ZnS2
Band gap: 2.7 eV

ZnYb2S4
Band gap: 2.5 eV

Zn2Mo3O8
Band gap: 1.9 eV

Zn2InGaO5
Band gap: 3.23 eV

ZnCd3O4
Band gap: 2.8 eV

FeZnMo3O8
Band gap: 1.2 eV

ZnGeAs2
Band gap: 1.15 eV

K2Zn3Se4
Band gap: 3.0 eV

ZnBi2O6
Band gap: 1.8 eV

Zr3Al
Band gap: 0 eV